Reported measurements

Experiments find that Mn4N (Pm-3m, film, 300 K) has a resistivity of 143 μΩ cm.
Experiment gives Am (P63/mmc, 295 K) a resistivity of 68.9 μΩ cm.
Experiments find that LaRh2As2 (P4/nmm, tetragonal CaBe2Ge2-type, in the basal plane, 300 K) has a resistivity of 79 μΩ cm.
Experiments find that TaC (Fm-3m, 295 K) has a resistivity of 25 μΩ cm.
Experiment gives V3PN (Cmcm, polycrystal, 300 K) a resistivity of 340 μΩ cm.
Experiment gives ErMn6Sn6 (P6/mmm, in the basal plane, 300 K) a resistivity of 243.4 μΩ cm.
Experiment gives LuB2Os3 (P6/mmm, polycrystal, 300 K) a resistivity of 126 μΩ cm.
Experiment gives CeNiIn4 (Cmcm, polycrystal, 295 K) a resistivity of 33 μΩ cm.
Experiments find that Er (P63/mmc, polycrystal, 295 K) has a resistivity of 86 μΩ cm.
Experiments find that CeB6 (Pm-3m, 295 K) has a resistivity of 27 μΩ cm.
Experiment gives PtAl (P213, cubic chiral B20 (FeSi type), 300 K) a resistivity of 51 μΩ cm.
Experiment gives MoSi2 (I4/mmm, 300 K) a resistivity of 18 μΩ cm.
Experiments find that LaNiO3 (R-3c, rhombohedral perovskite, 300 K) has a resistivity of 125 μΩ cm.
Experiment gives PdTe2 (P-3m1, hexagonal layered P-3m1, in the basal plane, 300 K) a resistivity of 24 μΩ cm.
Experiment gives Sc (P63/mmc, in the basal plane, 295 K) a resistivity of 70.9 μΩ cm.
Experiments find that LaFe2AsN (Cmcm, polycrystal, 295 K) has a resistivity of 1160 μΩ cm.
Experiment gives LaFePO (P4/nmm, in the basal plane, 300 K) a resistivity of 410 μΩ cm.
Experiment gives Yb (Fm-3m, polycrystal, 295 K) a resistivity of 25 μΩ cm.
Experiment gives Nb0.15Mo0.35Ta0.15W0.35 (Im-3m, film, bcc solid solution, 300 K) a resistivity of 37 μΩ cm.
Experiments find that LaFeAsO (P4/nmm, along c, 285 K) has a resistivity of 174000 μΩ cm.
Experiments find that Po (Pm-3m, film, 273 K) has a resistivity of 42 μΩ cm.
Experiment gives EuPdIn (Pnma, 295 K) a resistivity of 23 μΩ cm.
Experiment gives Nb2AlC (P63/mmc, 300 K) a resistivity of 29 μΩ cm.
Experiment gives TlNi2S2 (I4/mmm, ThCr2Si2-type tetragonal, along c, 300 K) a resistivity of 92 μΩ cm.
Experiments find that FePd4 (Fm-3m, 295 K) has a resistivity of 59.5 μΩ cm.
Experiment gives YB6 (Pm-3m, CaB6-type cubic, 300 K) a resistivity of 28.4 μΩ cm.
Experiment gives Al (Fm-3m, fcc, 300 K) a resistivity of 2.66 μΩ cm.
Experiments find that Mg (P63/mmc, in the basal plane, 293 K) has a resistivity of 4.55 μΩ cm.